| Material | Bandgap (eV) |
|---|---|
| Cu2MgSnS4 | 1.6 |
| Ba2FeSbS5 | 0.95 |
| Co3Sn2S2 | 0 |
| Ag3AsS3 | 2.0 |
| CuBS2 | 3.61 |
| Sn2S3 | 1.1 |